Scandium oxide (Sc2O3) possesses a band gap of about 6.0 eV. It takes approximately 1.0 eV to lift an electron across the band gap of LaSbSe2O. Ba2MnO2Ag1.86Se2 has a 1.18 eV band gap. GaCuO2 (Pna21)'s band gap is 1.47 eV. With a band gap of about 3.5 eV, CsIn0.33W1.67O6 is a wide-gap material. The accepted value for the band gap of bismuthyl chloride is 3.22 eV.